Values from experiment

Ti5Sn3 (P63/mcm, polycrystal, 973 K): Measured solid solubility of Ta in Ti5Sn3 at 973 K, with Ta mainly replacing Ti, in atomic percent of all atoms in the phase (a solubility limit, not an energy) | lab-measured | value 4.2 at.% Ta